How wide is the forbidden gap in Cd0.95Mn0.05Te? It's 1.66 eV.

For CdAlInS₄, E_g = 3.2 eV.